compound	value (measured) [GPa]
BiSe (P-3m1, powder, trigonal to orthorhombic, 300 K): trigonal P-3m1 to orthorhombic (Cmcm + Pnma), on compression	8